| Material | Eg (eV) |
|---|---|
| U₂Pd₂In | 0 |
| CePdAl₃ | 0 |
| V₃Pd | 0 |
| Bi₂Pd | 0 |